Table 2. Gap of some solids
Material	Eg (eV)
AsPd5	0
rhodium diarsenide (RhAs2)	1.15
In0.7Ga0.3As	0.58
AgCdAsS3	2.2